Table 4. Band gap of some solids
Material	E_g (eV)
CaTa2O6	4.0
Ba5Ta4O15	3.9
Ta3Be2	0
Sr2TaInO6	3.84
K3Ta3B2O12	4.0
TaAgSe2O7	3.55